Another example is Li0.2Zn0.8Ge1.2Ga0.8N3, with a band gap of 3.16 eV. UCo2Zn20 has a band gap of 0 eV. It is a metal. The band gap of Zn0.12Mn0.88Ga2Se4 (2.65 eV) is narrower than that of Zn2In2O5 (2.9 eV).